[experimental] InCuS2 (I-42d, powder): Solubility of Fe on the In site of CuInS2: Fe fraction x in CuIn1-xFexS2 at which a minute secondary phase first appears after solid-state synthesis (samples up to x = 0.125 are phase pure): value = 0.15 Fe fraction x of In sites